Zr2Fe is metallic, so its band gap is 0 eV.

Elemental iron is a metal, with no band gap.

Hf3Fe(CuS4)2 possesses a band gap of about 0.22 eV.

The band gap of FeZnMo3O8 is around 1.2 eV.

Consider LuFe2O4, which has a band gap of around 0.5 eV.

Ca2FeClO3 is a semiconductor. Its band gap is about 2.19 eV.